For Al8Fe4Np, the band gap is zero.

What is the band gap of cerium dialuminide (CeAl2)? It has none, as it is a metal.

Magnesium thioaluminate (MgAl2S4) (Eg = 4.14 eV) is a wide-gap material.

YAB is an insulator whose band gap is around 7.5 eV.